Experimental results

Experiments find that In (I4/mmm, polycrystal, elastic) has a Debye temperature of 108.4 K.
Experiment gives Mo (Im-3m, calorimetric) a Debye temperature of 460 K.
Experiment gives Sr2YIrO6 (P21/c, from the heat capacity, on single crystals) a Debye temperature of 426 K.
Experiment gives Pu (P21/m, polycrystal, elastic) a Debye temperature of 207 K.
Experiment gives LiI (Fm-3m, calorimetric) a Debye temperature of 200.5 K.
Experiment gives LaNiSn2 (Cmcm, calorimetric) a Debye temperature of 258 K.
Experiment gives Al (Fm-3m, elastic) a Debye temperature of 408 K.
Experiments find that Lu2Fe3Si5 (P4/mnc, ceramic, tetragonal Lu2Fe3Si5 type, calorimetric) has a Debye temperature of 408 K.
Experiments find that SrRuO3 (Pnma, polycrystal, elastic) has a Debye temperature of 448 K.
Experiment gives YB2Ru3 (P6/mmm, polycrystal, calorimetric) a Debye temperature of 420 K.
Experiment gives LuInNi4 (F-43m, calorimetric) a Debye temperature of 295 K.
Experiments find that ZrCo (Pm-3m, polycrystal, elastic, 3 K) has a Debye temperature of 347 K.
Experiment gives Cu2.94Ag0.06SbSe4 (I-42m, 95.7% dense, elastic, 295 K) a Debye temperature of 232 K.
Experiments find that Pt3In2 (P63/mmc, ceramic, hexagonal Pt3Tl2 type, calorimetric) has a Debye temperature of 254 K.
Experiments find that Ti0.988Ni1.012 (P21/m, calorimetric) has a Debye temperature of 351 K.
Experiment gives NiSi (Pnma, calorimetric) a Debye temperature of 497 K.